LaFS0.11Se0.89
Band gap: 2.23 eV

La4Ti3O12
Band gap: 3.9 eV

LaGe
Band gap: 0 eV

LaBe13
Band gap: 0 eV

LaRh3B
Band gap: 0 eV

LaRu2Si2
Band gap: 0 eV

GeLaPt
Band gap: 0 eV

B2Ir3La
Band gap: 0 eV

LaNi2Cu3
Band gap: 0 eV

LaOs4Sb12
Band gap: 0 eV